For CoBi3, the forbidden gap is zero.

How wide is the forbidden gap in Cs3Bi2Br6.75Cl2.25? It's approximately 2.67 eV.

Cs3Bi1.2Sb0.8Br9 (E_g = 2.47 eV) is a semiconductor.

GeBi4Te7's forbidden gap is 0.21 eV.

E_g(BiSbYO4Cl) = 2.35 eV.

Mg3Sb1.5Bi0.5 has a 0.28 eV forbidden gap.

For SrPd2Bi2, the forbidden gap is zero.

For Bi2K, the forbidden gap is zero.

The valence and conduction bands of CuBi(PSe3)2 are separated by about 1.2 eV.

Ba2As1.25Bi0.75Se5 is known to have a forbidden gap of approximately 1.37 eV.